Another example is Cs3Bi2I6Cl3, with a band gap of 2.07 eV.

For CsBaAsS4, the band gap is around 2.91 eV.